Laboratory data

[measured] CePdBi (F-43m, powder): unit cell = a = 6.818 Å
[measured] BaAl2Te4 (P4/nbm): unit cell = a = 8.516 Å, c = 6.713 Å, 34.77 Å³ per atom
[measured] Pr2Ni2Sn (Immm): unit cell = c = 8.551 Å
[measured] Mn3RhN0.75 (Pm-3m, 295 K): unit cell = a = 3.93 Å
[measured] Rb2ZnH12S2O14 (P21/c, 293 K): unit cell = 11.05 Å³ per atom
[measured] RbBr (Fm-3m): unit cell = a = 6.877 Å, 40.65 Å³ per atom
[measured] LiCu2Ga (Fm-3m, powder, full Heusler, Cu2MnAl-type): unit cell = a = 5.862 Å
[measured] CuPt3Rh (Fm-3m): unit cell = a = 3.829 Å
[measured] C9H9N2O3 (P1, 120 K): unit cell = 9.54 Å³ per atom
[measured] Sm2O2Se (P-3m1, 100 K): unit cell = a = 3.922 Å
[measured] SrGd2Al2O7 (I4/mmm): unit cell = a = 3.705 Å, c = 19.781 Å
[measured] BaGe (Cmcm): unit cell = a = 5.062 Å, b = 11.954 Å, c = 4.301 Å